Bi6Fe2Ti3O18 has a forbidden gap of approximately 2.5 eV.

Take the forbidden gap of FeGa2.634Al0.366 to be approximately 0.4 eV.

Going from K2Fe4O7 to Fe1.4Ga0.6O3, the forbidden gap rises from 1.44 eV to 2.46 eV.

FeGa2.724Al0.276 exhibits a forbidden gap of around 0.42 eV.

For Ba3FeS4Cl, Eg = 1.65 eV.